SrGa₂Te₄ (E_g = 0.93 eV) is a semiconductor.

Diantimony tritelluride (Sb₂Te₃) has a wider energy gap (0.3 eV) than Sn1.03Te (0.21 eV).

The conduction band of TlFeTe₂ lies 0.42 eV above its valence band.